composition	saturation moment per atom (measured) [μB]
USeS (Pnma)	0.5
VP0.5O2.5 (C2/c, 2 K)	0.0775
MnCo1.8Ir0.2Si (Fm-3m, 1.8 K)	1.3
LuFe2 (Fd-3m)	1